Energy gap
- chromium antimony trisulfide: 0.9 eV
- K₂Hg₃Sn₂S₈: 2.4 eV